Table 7. Band gap of some solids
Material	E_g (eV)
Bi₄Cl₃IO₄	2.24
ThTeO	1.45